The accepted value for the bandgap of MnSiN2 is around 3.5 eV.

Zn0.88Mn0.12Te is a semiconductor whose bandgap is 2.32 eV.

MnGeN2 has a bandgap of 2.5 eV.

Ag2MnSnS4's bandgap is 2.0 eV.

ErMnO3 is a semiconductor whose bandgap is 1.6 eV.

MnTe's bandgap is about 1.3 eV.